| Crystal | Band gap (eV) |
|---|---|
| LiGa₂Rh | 0 |
| Li₂Mg₂Ge₂S₆ | 3.18 |
| Li₃AlP₂ | 2.75 |
| LiNb₃O₈ | 3.71 |
| Li₂In₂GeS₆ | 3.45 |
| Li₃Ge₃Se₆ | 2.08 |